Measured properties

Gd (P63/mmc, dhcp to fcc, 300 K): dhcp to fcc | measured | value 25 GPa
InSe (P-6m2, powder): Zero-pressure bulk modulus of the monoclinic (C2h, InS-like) phase of InSe, from one equation of state with B0' = 5.4 that also covers its continuous change to tetragonal at 19 GPa; the value of that phase itself, not a difference | measured | value 44 GPa
Ti (P63/mmc, 1293 K): Elastic constant C44 of Ti after the change from hcp to bcc (beta), at 1020 C; the bcc phase's own value, not a difference | measured | value 36 GPa
FePt (P4/mmm, powder): Pressure up to which the Pt magnetic moment of ferromagnetic L10 FePt shows no significant change, by Pt L-edge XMCD at room temperature (the highest pressure measured, not a transition) | measured | value 20 GPa